Copper gallium selenide is a semiconductor with a band gap of 1.68 eV.

GaV₄Se₈ is a narrow-gap material with a band gap of 0.17 eV.

What is the band gap of PbGa₄S₇? It is 3.08 eV.

For Er₃GaS₆, the band gap is 3.08 eV.

The band gap of Al0.2Ga0.8Sb (0.94 eV) is narrower than that of GaP0.2As0.8 (1.65 eV).